Band gap
- NaCu5S3: 0.49 eV
- KBiP2S6: 2.3 eV